Experimental results

Os (P63/mmc, 300 K): Quadratic coefficient b in the fit of the E2g phonon frequency to hydrostatic pressure P, 164.9 cm-1 + (0.73 cm-1/GPa) P + b P^2, at 300 K up to about 14 GPa; negative means the stiffening slows as compression rises | experimental | value -0.008 cm-1/GPa^2